Another example is Zn0.59Be0.41Se, with a band gap of approximately 3.64 eV.

Re24Sc5 is a metallic conductor, and has no band gap.

The conduction band of CuScO2 lies 3.5 eV above its valence band.

Sc3FeC4 is a metal, with no band gap.

The valence and conduction bands of ScNb(PbO3)2 are separated by about 3.2 eV.

For Sc2S3, the band gap is 2.8 eV.